The valence and conduction bands of Ag2GeTe3 are separated by about 0.25 eV.

Zn3Pb3TeP2O14 possesses a band gap of approximately 4.9 eV.

The band gap of LiGa0.55In0.45Te2 is about 1.84 eV.

Nb3Te is metallic, so its band gap is 0 eV.